Ba2TeO possesses a band gap of 2.93 eV. What is the band gap of AgCNO? It is 4.0 eV. Zn3V2TeO10 possesses a band gap of 2.96 eV. The accepted value for the band gap of CsH3(SeO3)2 is about 4.77 eV. For ScPO4, E_g = 7.2 eV. Ca2PbO4 is characterized by a band gap of around 2.94 eV. How wide is the band gap in BaTi4O9? It's 3.7 eV. Ba3In2Ag2Se2O5 possesses a band gap of approximately 1.44 eV. CaLa4Ti4O15 possesses a band gap of about 3.79 eV. The band gap of Bi2Zr2O7 is around 2.27 eV.